CsPbCO₃F
Energy gap: 4.15 eV

CuScO₂
Energy gap: 3.5 eV

Li₂O₂
Energy gap: 3.0 eV

NaAl(MoO₄)₂
Energy gap: 4.5 eV

Bi₂Mo₂O₉
Energy gap: 3.1 eV

Bi₂Ti₂O₇
Energy gap: 3.0 eV